PrNi2B2C has no band gap: it is a metal. UNi2In has no band gap: it is a metal.